Take the forbidden gap of Ca2MgSi2O7 to be approximately 7.0 eV.

With a forbidden gap of 3.22 eV, LaNb3O9 is a wide-gap material.

For La4Re6O19, the forbidden gap is zero.

Sc2O3 possesses a forbidden gap of approximately 6.0 eV.

Pb2Ge(SeO3)4 is characterized by a forbidden gap of 4.1 eV.

The valence and conduction bands of LaAlO3 are separated by 5.6 eV.